The accepted value for the band gap of Cu₂SrGeS₄ is around 2.8 eV.

For ZnSc2S2.8Se1.2, E_g = 1.83 eV.

For Mn₂Ga₂S₅, E_g = 1.58 eV.

Lead monosulfide (PbS) has a 0.41 eV band gap.

The band gap of Li₂Ga₂GeS₆ (3.51 eV) is narrower than that of SrEr₂S₄ (3.54 eV).

Mo₆S₆Br₂ has a band gap of 0 eV. It is a metal.

The band gap in Zn₃(PS₄)₂ amounts to approximately 3.3 eV.

Going from Ge₂SeS to NaInS₂, the band gap rises from 1.28 eV to 2.3 eV.